According to lab measurements, CeNiGe (Pnma) has a unit cell of a = 7.247 Å, b = 4.308 Å, c = 7.238 Å, 18.83 Å³ per atom.

According to lab measurements, FeTe0.7Se0.3 (P4/nmm) has a unit cell of a = 3.809 Å, c = 6.116 Å.

According to lab measurements, CaYb2O4 (Pnma) has a unit cell of a = 9.742 Å, b = 3.316 Å, c = 11.594 Å, 13.38 Å³ per atom.

According to lab measurements, C9H7BrCl3N3 (P21, 293 K) has a unit cell of 13.34 Å³ per atom.

According to lab measurements, LiScSi2O6 (C2/c) has a unit cell of 11.02 Å³ per atom.

According to lab measurements, CaSO4 (Cmcm) has a unit cell of a = 6.992 Å, b = 6.241 Å, c = 7 Å, 12.73 Å³ per atom.

According to lab measurements, KNbF6 (P-4c2) has a unit cell of a = 5.18 Å, c = 10.05 Å, 16.85 Å³ per atom.

In the laboratory, CoF2 (P42/mnm) shows a unit cell of a = 4.695 Å, c = 3.182 Å, 11.69 Å³ per atom.